The accepted value for the band gap of Ba2La2Zn(WO6)2 is approximately 3.75 eV.

The conduction band of samarium tantalate (SmTaO4) lies 3.68 eV above its valence band.

The accepted value for the band gap of GeO2 (rutile) is 4.68 eV.

With a band gap of 3.7 eV, LiLaMgWO6 is a wide-gap material.

For Sr2Cu(ClO)2, the band gap is 2.0 eV.

Zr2.86N3.52O0.48's band gap is around 1.75 eV.

Ca4Bi6O13 is characterized by a band gap of around 2.82 eV.

Sr3SiO has a band gap of 0.84 eV.

Another example is V5O9, with a band gap of 0.2 eV.

The band gap of Ba2ZrTiO6 is approximately 3.3 eV.